| Crystal | Eg (eV) |
|---|---|
| La5Ti2AgS5O7 | 2.2 |
| AgIn(WO4)2 | 3.12 |
| Ag6PS5Br | 1.95 |
| CsZnAgS2 | 2.12 |
| Ag3CuS2 | 1.05 |
| KAgTeS3 | 2.4 |
| AgF2 | 2.2 |
| Ag2CrO4 | 1.8 |
| Cs2FeAgCl6 | 1.55 |
| Ag8GeTe6 | 0.43 |